In the laboratory, Li0.35CoO2 (R-3m) shows a unit cell of a = 2.809 Å, c = 14.44 Å. According to lab measurements, TlSbP2S6 (P21, powder, 293 K) has a unit cell of a = 6.596 Å, b = 7.588 Å, c = 9.669 Å. In the laboratory, EuZnSb2 (P4/nmm, tetragonal ZrCuSiAs type, 200 K) shows a unit cell of a = 4.392 Å, c = 11.21 Å. In the laboratory, Nb2PC (P63/mmc, powder) shows a unit cell of a = 3.28 Å, c = 11.5 Å.